Some typical values of the band gap are 3.1 eV for Li2SrSnS4, 1.3 eV for SrP2, 3.6 eV for Sr2MgWO6, 1.9 eV for SrCdGeSe4, 3.81 eV for SrSe, 3.2 eV for Sr3Ti2O7, 0 eV for SrCsFe4As4, 3.43 eV for SrBi2Nb2O9, 3.9 eV for SrMg3SiN4 and 1.11 eV for Li3SrMnN3.